Band-gap energy
- Ba3In2O5Cu2S0.5Se1.5: 1.44 eV
- Bi₇O₅F₁₁: 4.05 eV
- CuTaO₃: 2.23 eV
- Sr₂TiO₄: 3.52 eV